E_g(BaZrN2) = 1.97 eV.

Rb2ZrCl4Br2 is known to have a band gap of 3.78 eV.

Zr3Al3C5 is a metal (E_g = 0 eV).

ZrRuAs is a metal, with no band gap.

CsZr0.5W1.5O6 possesses a band gap of around 3.5 eV.

For Pb3Zr5, the band gap is zero.

With a band gap of approximately 1.88 eV, Ba4Hf1.056Zr2.944S12 is a semiconductor.

ZrI2 is a narrow-gap material whose band gap is around 0.1 eV.

Zr3Ir is metallic, so its band gap is 0 eV.

ZrRhSi is a metallic conductor, and has no band gap.